Some typical values of the forbidden gap are 2.52 eV for Zn0.25Mn0.75Ga2Se4, 1.95 eV for mercury gallium selenide, 1.23 eV for copper gallium ditelluride (CuGaTe2), 0.42 eV for FeGa2.724Al0.276, 2.45 eV for thallium gallium disulfide (TlGaS2) and 0 eV for CePd2Ga.